AgGaSiSe4 is a semiconductor. Its band gap is 2.63 eV. It takes 2.6 eV to lift an electron across the band gap of CsCdGdSe3. The accepted value for the band gap of Ga0.90In0.10Se is about 1.92 eV. For PbSe, the band gap is around 0.27 eV. Ni3Se4 is metallic, so its band gap is 0 eV. The valence and conduction bands of Ba2BiInSe5 are separated by around 1.4 eV.